{"formula": "LaPt5 (P6/mmm)", "source": "lab-measured", "unit cell": "a = 5.39 Å, c = 4.39 Å, 18.4 Å³ per atom"}
{"formula": "SrBiO3 (P21/c)", "source": "lab-measured", "unit cell": "15.4 Å³ per atom"}
{"formula": "H10C3SN3Cl (P-1, 293 K)", "source": "lab-measured", "unit cell": "10.1 Å³ per atom"}
{"formula": "ThO2 (Fm-3m, 298 K)", "source": "lab-measured", "unit cell": "a = 5.6 Å"}
{"formula": "FeAl2 (I4/mmm, powder)", "source": "lab-measured", "unit cell": "a = 3.03 Å, c = 8.5 Å"}
{"formula": "Hf3Ni(CuS4)2 (Fd-3m)", "source": "lab-measured", "unit cell": "a = 10.3 Å"}
{"formula": "K3Na3Nb8P5O35 (R32)", "source": "lab-measured", "unit cell": "a = 8.96 Å, c = 30.2 Å, 13.0 Å³ per atom"}
{"formula": "Mg0.1Cd0.9CO3 (R-3c)", "source": "lab-measured", "unit cell": "a = 4.89 Å, c = 16.19 Å"}
{"formula": "Yb2Sn2Au3 (R-3m, 294 K)", "source": "lab-measured", "unit cell": "a = 4.77 Å, c = 46.9 Å, 22.0 Å³ per atom"}
{"formula": "C6H6ON2 (P21/c, 173 K)", "source": "lab-measured", "unit cell": "9.7 Å³ per atom"}
{"formula": "Sr2FeMoO6 (I4/m, powder, 295 K)", "source": "lab-measured", "unit cell": "a = 5.58 Å, c = 7.91 Å"}
{"formula": "RbCdCl3 (Pnma)", "source": "lab-measured", "unit cell": "a = 8.95 Å, b = 4.03 Å, c = 14.93 Å, 26.9 Å³ per atom"}
{"formula": "Ca2CoO3 (Cm)", "source": "lab-measured", "unit cell": "19.7 Å³ per atom"}
{"formula": "BeH8N2F4 (Pna21)", "source": "lab-measured", "unit cell": "a = 15.1 Å, b = 5.91 Å, c = 10.48 Å, 7.8 Å³ per atom"}
{"formula": "Tm3Ni2In4 (P-6, powder)", "source": "lab-measured", "unit cell": "a = 7.67 Å, c = 3.68 Å"}
{"formula": "Li2.24In1.38Ag0.38 (F-43m)", "source": "lab-measured", "unit cell": "a = 6.68 Å"}
{"formula": "Ba3Ga2N4 (Pnna)", "source": "lab-measured", "unit cell": "a = 6.2 Å, b = 10.51 Å, c = 10.07 Å, 18.2 Å³ per atom"}
{"formula": "CsTbCdTe3 (Cmcm, 293 K)", "source": "lab-measured", "unit cell": "a = 4.5 Å, b = 16.78 Å, c = 11.78 Å, 37.0 Å³ per atom"}
{"formula": "NaAsS2 (P21/c)", "source": "lab-measured", "unit cell": "23.1 Å³ per atom"}
{"formula": "CeV2IO9 (Pbcm, 100 K)", "source": "lab-measured", "unit cell": "a = 7.04 Å, b = 14.52 Å, c = 7.27 Å, 14.3 Å³ per atom"}
{"formula": "Sr2VTaO6 (I4/m, powder)", "source": "lab-measured", "unit cell": "c = 7.95 Å"}
{"formula": "Ca2Pt3O8 (R-3m)", "source": "lab-measured", "unit cell": "a = 6.2 Å, c = 15.4 Å, 13.1 Å³ per atom"}
{"formula": "UTl2Te2O8 (P21/c, 193 K)", "source": "lab-measured", "unit cell": "18.1 Å³ per atom"}
{"formula": "Sr2ZnCu2(SO)2 (I4/mmm, powder)", "source": "lab-measured", "unit cell": "a = 4.01 Å, c = 17.72 Å"}